What is the band gap of Ge5Ir3Y2? It has none, as it is a metal. BiSbYO4Cl's band gap is around 2.35 eV. For Y2O2Bi, the band gap is zero. Another example is YP, with a band gap of around 1.0 eV.